Reported measurements

- CsNiCl3 (P63/mmc, 295 K): Rise in stress along [0001] per unit tensile strain along [0001] with the basal plane held unstrained (stiffness C33, not Young's modulus), at room temperature: value (measured) 5.62 1e10 N/m2